Cd0.89Mn0.11Te
Band gap: 1.75 eV

In2Te3
Band gap: 1.0 eV

PbSe0.5Te0.5
Band gap: 0.3 eV

Cu2Te
Band gap: 1.04 eV